The forbidden gap is 1.69 eV for Cu2PbSiS4, 0 eV for LaRhSi2, 0.24 eV for TiSiRu2, 0 eV for GdPt3Si, 0 eV for CaSi2, 3.0 eV for SiC (α), 0 eV for Cr3Si, 2.53 eV for SiH0.8O0.1Cl0.1, 0 eV for CePtSi2 and 0 eV for LaPtSi.